LaB₄ has no band gap: it is a metal. La₃Se₄ is a metallic conductor, and has no band gap. What is the band gap of LaAg? It has none, as it is a metal. LaRuSn₃ is a metal, with no band gap.